By experiment, one obtains for Cr2CdSe4 (Fd-3m, powder, 300 K) a bulk modulus of 81 GPa. By experiment, one obtains for Ca3V2O8 (R3c, powder, trigonal whitlockite-related, 296 K) a bulk modulus of 69 GPa. Measurements on SrMnO3 (P63/mmc, 6-layer polytype, powder) yield a bulk modulus of 144 GPa. Measurements on Mg0.997Al1.998Cr0.002Zn0.003O4 (Fd-3m) yield a bulk modulus of 193 GPa. By experiment, one obtains for In2Mn2O7 (Fd-3m, powder) a bulk modulus of 240 GPa. Measurements on Hf2SnC (P63/mmc, powder, 211 MAX phase, hexagonal, 300 K) yield a bulk modulus of 169 GPa. By experiment, one obtains for Bi12GeO20 (I23, powder) a bulk modulus of 63 GPa. By experiment, one obtains for Bi2SiO5 (Cc, powder, monoclinic ferroelectric, 300 K) a bulk modulus of 69 GPa.